| Material | E_g (eV) |
|---|---|
| KAg2PS4 | 2.92 |
| SiP2 | 2.0 |
| Cs4GeP4Se12 | 2.0 |
| Cd3As1.32P0.68 | 0.23 |
| TiOsP | 0 |
| Ni3(PO4)2 | 4.74 |